## CaMnP2O7 (P-1)
Lab-measured results
unit cell: 11.8 Å³ per atom